TaSb2
Band gap: 0 eV

K3Ta2AsS11
Band gap: 2.21 eV

Ta3Ir
Band gap: 0 eV

TaAl3
Band gap: 0 eV

TaIrGe
Band gap: 1.64 eV

KTaO3 (perovskite)
Band gap: 3.57 eV

KTaN2
Band gap: 2.5 eV

Ta2PdSe6
Band gap: 0 eV

Sr4Ta2O9
Band gap: 4.81 eV

Cu3TaSe4
Band gap: 2.35 eV